Sr₂InSbO₆ possesses a bandgap of around 4.2 eV.

$E_g$(silver orthoperiodate (Ag₅IO₆)) = 1.4 eV.

How wide is the bandgap in ScV0.3P0.7O4? It's 3.94 eV.

Sb₄Cl₂O₅ ($E_g$ = 3.4 eV) is a wide-gap material.

CaV₂O₄'s bandgap is approximately 0.07 eV.

With a bandgap of around 2.1 eV, uranium(IV) oxide is a semiconductor.

Terbium chromite ($E_g$ = 3.27 eV) is a wide-gap material.

The accepted value for the bandgap of barium orthoplumbate (Ba₂PbO₄) is 1.7 eV.

The valence and conduction bands of V₅O₉ are separated by around 0.2 eV.

Cobalt(II) chromite is a semiconductor. Its bandgap is 2.5 eV.